| compound | unit cell, experimental |
|---|---|
| K2NiF4 (I4/mmm) | a = 4.013 Å, c = 13.088 Å, 15.06 Å³ per atom |